The energy gap in CaB6 amounts to 1.0 eV.

Co3B is a metal, with no energy gap.

What is the energy gap of La3Ru8B6? It has none, as it is a metal.

ZrB has no energy gap: it is a metal.

Ta7Fe3B8 is metallic, so its energy gap is 0 eV.

BaBiBS4 exhibits an energy gap of around 2.34 eV.